| Material | E_g (eV) |
|---|---|
| InAs0.76P0.24 | 0.61 |
| AgBi(PSe₃)₂ | 1.4 |
| Mo₄P₃ | 0 |
| scandium orthophosphate | 7.2 |
| CeOs₄P₁₂ | 0.3 |
| BaRh₂P₂ | 0 |
| Na₃In₂P₃ | 1.27 |
| cadmium tetraphosphide | 1.0 |
| Co(SiP)₃ | 1.46 |
| In(PO₃)₃ | 5.6 |